Measured properties

- GaN (F-43m, film, 600 nm, spectroscopic ellipsometry): band gap (measured) 3.22 eV
- ZnSb (Pbca, orthorhombic Pbca): band gap (measured) 0.53 eV